What is the bandgap of EuAuIn? It has none, as it is a metal. Li2In2GeS6 is a wide-gap material with a bandgap of about 3.45 eV. The conduction band of indium(II) selenide lies 1.25 eV above its valence band. CdIn2Se4 (α) exhibits a bandgap of 1.51 eV. Ga0.878In0.122As0.113Sb0.887 has a bandgap of around 0.58 eV. PuPt2In7 has no bandgap: it is a metal.